Experimental results

- Cu (Fm-3m): Volume size factor of Au dissolved in fcc Cu, (1/V)(dV/dx) in the dilute limit, with V the mean atomic volume and x the Au atomic fraction; positive means the lattice expands: value (experimental) 0.4759 1
- Fe85Si15 (Im-3m, bcc, 300 K): pressure derivative of K0T: value (experimental) 5.26 1
- C10H8 (P21/c): Mode Grüneisen parameter -dlnν/dlnV of the intermolecular Raman mode at 73 cm-1 (ambient), from its shift under pressure; positive = stiffens on compression: value (experimental) 3.6 1
- CeO2 (Fm-3m, powder): Pressure derivative dK/dP of the isothermal bulk modulus of fluorite CeO2 at zero pressure (positive means stiffening under compression), from a third-order Birch-Murnaghan fit with K0 = 202 GPa; micrometre powder; uncertainty 0.04: value (experimental) 4.25 1
- Te2Br (Pnma, 293 K): Fraction of the Br site with the shorter Te-halogen bonds (Br1) occupied by Cl in Te2Br0.76Cl0.24; the fraction on the other Br site (Br2) is 0.215: value (experimental) 0.273 1
- LaAlO3 (Pm-3m): Pressure derivative dK/dP of the bulk modulus of cubic LaAlO3 at 14.8 GPa (positive: stiffens on compression), from a third-order Birch-Murnaghan fit to cubic-phase volumes up to 63 GPa: value (experimental) 3.4 1
- LiNbO3 (R3c): Mode Grüneisen parameter (-dln(frequency)/dln(volume)) of the E(TO) Raman mode near 322 cm-1 under hydrostatic pressure; positive means the frequency rises on compression: value (experimental) 1.22 1
- K2PdBr4 (P4/mmm): EPR g factor of a dilute Cu2+ dopant (spin 1/2, square-planar CuBr4 unit) on the Pd site of K2PdBr4, with the field along the fourfold axis; the dopant's moment along that axis is g/2 Bohr magnetons (free electron g = 2.0023): value (experimental) 2.143 1
- Ni3P (I-4, 295 K): Axial ratio c/a of a Ni3P crystal compressed quasi-hydrostatically in neon to 49.5 GPa with [001] along the anvil cell's load axis, having risen from a constant 0.4899 below 30 GPa: value (experimental) 0.4928 1
- Ag (Fm-3m): Electrical resistance of silver compressed by a pressure of 1.96 GPa (volume ratio V/V0 = 0.98180; not biaxial strain), relative to that at zero pressure, R(P)/R(0); below 1 means compression lowers the resistance: value (experimental) 0.936 1
- TiH2 (Fm-3m, powder): Exponent n in the power law E1 ~ d^n that relates the first hydrogen vibrational excitation energy E1 (optical phonon peak) to the Ti-H distance d as fluorite-type TiH1.84 is compressed, i.e. dlnE1/dln(d), uncertainty 0.2; negative means that the vibration energy rises as pressure shortens the Ti-H distance: value (experimental) -3.5 1
- Al2O3 (R-3c, 1873 K): ratio of the surface free energy of the (10-11) face to that of the (0001) face at 1600 °C: value (experimental) 1.07 1
- MnB4 (P21/c, powder, monoclinic, Peierls-distorted): K', third-order Birch-Murnaghan fit up to 25 GPa: value (experimental) 4.4 1
- Ru (P63/mmc, powder): Axial ratio c/a (the ratio itself, not a change) of hcp Ru with 9.5 at.% of the Ru replaced by Pd (overall alloy composition, near the solubility limit), quenched from 1500 °C: value (experimental) 1.5854 1
- CaIrO3 (Cmcm, polycrystal): Approximate solubility limit of Sr in post-perovskite Ca1-xSrxIrO3, as the fraction x of Ca replaced, for synthesis at 4 GPa and 1150 °C; beyond it a perovskite phase separates: value (experimental) 0.29 1
- In (I4/mmm, powder, 78 K): axial ratio c/a of the face-centred tetragonal cell (1 for fcc) at 78 K, in In with 6.000 at.% Sn: value (experimental) 1.1024 1
- CaIrO3 (Cmcm): Pressure derivative of the isothermal bulk modulus at room temperature, K' = dK/dP (positive means stiffening), from a third-order Birch-Murnaghan fit up to 8.6 GPa with K0 = 168.3 GPa: value (experimental) 5.4 1
- SiC (R3m, 15-layer polytype): Pressure derivative of the bulk modulus, K0' = dK/dP, of 15R-SiC, from an equation-of-state fit to the cell volume under pressure up to 35 GPa (positive: the crystal gets harder to compress as pressure rises; fitted together with K0 = 224 GPa): value (experimental) 4.3 1
- Li0.12Co0.88O (Fm-3m, disordered rock-salt, 300 K): B0', third-order Birch-Murnaghan fit to measured volumes: value (experimental) 6.54 1
- Ru (P63/mmc, powder, hcp, 300 K): B0', third-order Birch-Murnaghan fit: value (experimental) 3.3 1
- ZrGeO4 (I41/a, powder): Pressure derivative of the isothermal bulk modulus, dB/dP (positive means stiffening under compression), from an equation-of-state fit to X-ray volumes of the scheelite phase up to 20.7 GPa, with B0 = 238 GPa: value (experimental) 4.5 1
- CaTe (Fm-3m): Pressure derivative of the bulk modulus, B0' = dB/dP at zero pressure, of rock-salt CaTe, from its measured equation of state with B0 = 42 GPa (positive means it stiffens under compression): value (experimental) 4.3 1
- Mo (Im-3m, powder, 300 K): Pressure derivative of the isothermal bulk modulus K0' = dK/dP at zero pressure in the experimental 300 K compression curve of bcc Mo of Dewaele and co-workers, 2008 (goes with K0 = 2610 kbar; positive means stiffening under pressure): value (experimental) 4.06 1
- Ge3(BiO3)4 (I-43d): EPR g factor of dilute Cr3+ (3d3, spin 3/2) on the Bi site of Bi4Ge3O12, with the field parallel to the site's trigonal <111> axis (free electron: 2.0023). This is the minority Cr centre; most Cr is Cr4+ on the Ge site: value (experimental) 1.958 1
- B (R-3m, 293 K): Pressure derivative K' = dK/dP of the bulk modulus of alpha-boron, from cell volumes up to 60 GPa at 293 K (third-order Birch-Murnaghan fit with K = 224 GPa; positive means stiffening under pressure): value (experimental) 3 1
- Ba(FeAs)2 (I4/mmm, powder, 4 K): Fractional z coordinate of As in tetragonal BaFe2As2 under a pressure of about 6 GPa at 4 K (the value itself, not a change; it rises with pressure, from 0.3574 at about 3 GPa and 17 K): value (experimental) 0.3609 1
- Fe3Sn2 (R-3m, 295 K): Fractional coordinate z of Sn1, the tin at (0,0,z) that centres the kagome hexagons, in Fe3Sn2 under a hydrostatic pressure of 1 GPa at room temperature (hexagonal axes; the Fe plane is at z = 0.1131): value (experimental) 0.1034 1
- Ta (Im-3m, 295 K): Electrical resistance of tantalum at room temperature under a pressure of 30,000 kg/cm2 (2.94 GPa), as the ratio R/R0 to its resistance at 1 atm (below 1 means pressure lowers it; resistance, not corrected to resistivity): value (experimental) 0.954 1
- GaSb (F-43m, polycrystal, 323 K): Bridgman parameter g = -(d ln kappa / d ln V) of the lattice thermal conductivity of as-crystallised polycrystalline GaSb at 323 K, under hydrostatic pressure of 0.15-0.35 GPa; positive means the conductivity rises on compression: value (experimental) 10 1
- BeO (P63mc): Mode Grüneisen parameter, -dln(frequency)/dln(volume), of the low-frequency bond-bending E2 phonon under pressure (positive means that the mode stiffens on compression): value (experimental) 0.04 1
- B6P (R-3m, powder): Anderson-Grüneisen parameter delta_T = dln(alpha)/dln(V) at constant temperature (positive: the volume thermal expansion coefficient alpha falls under compression), fitted to measured p-V-T data up to 26 GPa and 2600 K: value (experimental) 6 1
- Zn (P63/mmc, hcp, 300 K): B0' from third-order Birch-Murnaghan fit: value (experimental) 5.6 1